Table 3. Band gap of some solids
Material	E_g (eV)
CsSnBr2Cl	2.1
DyOCl	5.72
RbCl	8.29
VOCl	2.0
KBa2SnS4Cl	2.3
CaCl2	10.5
Cd3PCl3	2.7
CsHgNCl2O3	3.1
SnCl2	3.9
SmOCl	4.74